Bandgap
- LaVSb3: 0 eV
- V3AsN: 0 eV
- GdV2BiO8: 2.6 eV
- V3Re: 0 eV